As4S4's bandgap is approximately 2.5 eV. The accepted value for the bandgap of HfS0.8Se1.2 is 1.54 eV.